Laboratory data

Task: give the experimental result for CrAg(PS3)2 (P2/c, 300 K).
Answer: unit cell a = 6.747 Å, b = 10.633 Å, c = 5.886 Å

Q: What unit cell has been measured for Ba3NbFe3Si2O14 (P321, powder, langasite, 300 K)?
A: a = 8.523 Å, c = 5.235 Å.